Band gap
- silver indium diselenide: 1.23 eV
- Sr3Sc2Ag2Se2O5: 2.4 eV
- lithium indium selenide (LiInSe2): 2.86 eV
- zirconium diselenide (ZrSe2): 1.2 eV
- HoMo6Se8: 0 eV
- GeS0.79Se0.21: 1.49 eV
- dibismuth triselenide: 0.27 eV
- zinc aluminum selenide (ZnAl2Se4): 3.5 eV
- GeS0.15Se0.85: 1.21 eV
- Nb3Se12I: 0.2 eV